Table 6. Energy gap of some solids
Material	Eg (eV)
Ti0.75Zr0.25	0
bismuth pyrotitanate	3.0
Ti0.77Ge0.23O2	3.03
Tl2GeTe5	0.17